Reported measurements

## Cu3H2C2O8 (P21/c, by ultrasonic measurements, on a single crystal)
Lab-measured results
Néel temperature: 1.88 K

## CuFe2Ge2 (Pmma, by Mössbauer spectroscopy, on a powder)
Lab-measured results
Néel temperature: 180.8 K

## EuAl2Ga2 (I4/mmm, by neutron diffraction, on a single crystal)
Lab-measured results
Néel temperature: 19.5 K

## GdB6 (Pm-3m, roughly, by resistivity and heat capacity, on a single crystal)
Lab-measured results
Néel temperature: 16 K

## EuMnO3 (Pnma, roughly, of the Mn moments, by heat capacity and magnetisation, on a single crystal, for Mn)
Lab-measured results
Néel temperature: 51 K

## NdBi (Fm-3m)
Lab-measured results
Néel temperature: 24 K

## Ge12NdPt4 (Im-3, by specific heat, on a polycrystal)
Lab-measured results
Néel temperature: 0.67 K

## La2Co2Se2O3 (I4/mmm, by magnetic susceptibility, on a polycrystal)
Lab-measured results
Néel temperature: 220 K

## Mn3B4 (Immm, at which only one of two Mn sites orders, by neutron diffraction)
Lab-measured results
Néel temperature: 392 K

## NiTe2O5 (Pnma)
Lab-measured results
Néel temperature: 30 K

## TbP (Fm-3m, by neutron diffraction)
Lab-measured results
Néel temperature: 7.3 K

## Pr2NiO4 (Cmce, roughly, of the Ni moments, by neutron diffraction and magnetisation, on a powder, for Ni)
Lab-measured results
Néel temperature: 325 K

## PtSnTb (P-62m, from magnetisation and heat capacity, on a polycrystal)
Lab-measured results
Néel temperature: 13.5 K

## BaFeF4 (Cmc21, roughly)
Lab-measured results
Néel temperature: 60 K

## UAs2 (P4/nmm, roughly, by magnetic susceptibility, on a single crystal)
Lab-measured results
Néel temperature: 274 K

## NpPd3 (Pm-3m, by electrical resistivity, on a polycrystal)
Lab-measured results
Néel temperature: 52 K

## HoGeAu (P63mc, from the magnetisation, on a single crystal)
Lab-measured results
Néel temperature: 4.9 K

## Ga12Nd2Pd (P4/nbm, by magnetic measurements, on a single crystal)
Lab-measured results
Néel temperature: 7.5 K

## CrCuS2 (R3m, of the Cr moments, by magnetic susceptibility, on a powder, for Cr)
Lab-measured results
Néel temperature: 37.5 K

## LiCrO2 (R-3m, roughly, by NMR, susceptibility and heat capacity, on a polycrystal)
Lab-measured results
Néel temperature: 62 K

## Mn4Ta2O9 (P-3c1, by neutron diffraction, on a powder)
Lab-measured results
Néel temperature: 102 K

## FeCN2 (P63/mmc)
Lab-measured results
Néel temperature: 345 K

## Pr2Ru2O7 (Fd-3m, of the Ru moments, from heat capacity and magnetisation, for Ru)
Lab-measured results
Néel temperature: 165 K

## NpSn3 (Pm-3m)
Lab-measured results
Néel temperature: 9.5 K

## CaMnGe (P4/nmm, roughly, by neutron diffraction)
Lab-measured results
Néel temperature: 420 K

## TbB2C2 (P4/mbm, by neutron diffraction, on a single crystal)
Lab-measured results
Néel temperature: 21.7 K

## Ba3Cu3Sc4O12 (I4/mcm, by muon spin rotation, on a powder)
Lab-measured results
Néel temperature: 16.2 K

## CsNiCl3 (P63/mmc)
Lab-measured results
Néel temperature: 4.84 K

## CeGePd (Pnma)
Lab-measured results
Néel temperature: 3.4 K

## Sr2DyRuO6 (P21/c, of the Ru moments, the upper of two transitions, by heat capacity, on a polycrystal, for Ru)
Lab-measured results
Néel temperature: 39.5 K

## NiV2O6 (P-1)
Lab-measured results
Néel temperature: 16.4 K

## AgDySi (P-62m, by neutron diffraction or magnetometry, on a polycrystal)
Lab-measured results
Néel temperature: 11 K